Band gap
- CuHgSCl: 1.52 eV
- ZrS: 0 eV
- CsCdAuS2: 3.06 eV
- In6S7: 0.64 eV